It takes 3.47 eV to lift an electron across the band gap of Cu6Ge6O18.

For Cu2Sb, the band gap is zero.

Ti2CuS4 has a band gap of 0 eV. It is a metal.

CuTh2 has no band gap: it is a metal.